Experimental results

compound	value (experimental) [K]
SrSnO3 (Pnma, powder): Temperature at which bulk SrSnO3 (Pnma at room temperature) changes on heating from the intermediate orthorhombic Imma phase to tetragonal I4/mcm (first-order octahedral-tilting transition)	1062
Fe3Ge (P63/mmc, polycrystal): Ferromagnetic Curie temperature of hexagonal Fe3Ge with one third of the Fe replaced by Mn (Fe2MnGe)	505
Mn(NbS2)4 (P63/mmc): Ferromagnetic Curie temperature at ambient pressure (easy-plane ferromagnet), the unstrained reference of a quasi-hydrostatic pressure series	104
Mn3Ge (P63/mmc): Néel temperature (approximate), below which the paramagnet orders into the inverse triangular 120° antiferromagnetic state, with no further transition down to 0.3 K	372
Ba3Cr2O8 (R-3m, powder): Antiferromagnetic exchange constant within the Cr5+ dimers (J/kB, positive = antiferromagnetic) with all Ba replaced by Sr (Ba3-xSrxCr2O8, x = 3): it rises to 62 K from 25 K in Ba3Cr2O8, after a dip to 18 K near x = 0.75	62
GdNi5 (P6/mmm, powder): Ferrimagnetic compensation temperature (Gd and Co/Ni sublattice moments cancel) of GdCo3Ni2, 60% of Ni replaced by Co, from the magnetization minimum in 10 kOe	230
Fe (Im-3m): Ferromagnetic Curie temperature of pure bcc Fe, the undoped reference of a Ru-substitution series	1043
Mn2Au5 (C2/m): Néel temperature of Au5Mn2, below which the Mn spins order as a collinear antiferromagnet whose magnetic cell equals the chemical cell (four Mn atoms)	353
TaSe2 (P63/mmc): Charge-density-wave ordering temperature of 2H-TaSe2 with 10% of the Ta (nominal) replaced by Pt, approximate, from a hump in the resistivity (one rough value is given for both 5% and 10% Pt; the order is absent at 20% Pt)	100
SrFe2Se2O (Pmmn, powder): Néel temperature (antiferromagnetic order) with all Se replaced by S (SrFe2S2O), against 228 K for unsubstituted SrFe2Se2O	216
TiPd (Pm-3m): Martensite start temperature Ms of equiatomic TiPd: on cooling, the cubic CsCl-type (B2) phase begins to transform to orthorhombic B19 (Pmma), the low-temperature phase	783
MnP (Pnma, film): Ferromagnetic to helical (screw) ordering temperature of a strained MnP film of upright nanorods about 100 nm long and 50 nm wide on Si(100); approximate, higher than the 47 K of a bulk single crystal, which the authors ascribe to strain, rod shape and surfaces together	110
Cu3P (P63cm, polycrystal): Temperature of the structural transition seen as a resistivity drop on cooling in strongly copper-deficient Cu2.43P, against 190 K in Cu2.79P, where diffraction shows a modulated ordering of copper vacancies along c at that temperature	180
NaCN (Pmmn, powder): Antiferroelectric (head-to-tail) ordering temperature of the CN dipoles, Immm to Pmmn, in pure NaCN, the reference for K substitution	172
Ni (Fm-3m, polycrystal): Ferromagnetic Curie temperature of Ni with 11.1 at.% Cr, lowered from 627 K in pure Ni	20
Mn(NbS2)4 (P63/mmc): Magnetic ordering temperature (approximate) under 13.5 GPa of quasi-hydrostatic compression, not uniaxial; an abrupt rise from about 75 K at 10 GPa (ferromagnetic, 104 K, at ambient pressure). Kind of order undetermined, with ferromagnetism suppressed according to the Hall effect; Raman spectra show no structural transition	135